Cs
Band gap: 0 eV

CsCdDySe₃
Band gap: 2.57 eV

Cs3Bi1.2Sb0.8Br9
Band gap: 2.47 eV

CsSn₂Br₅
Band gap: 3.3 eV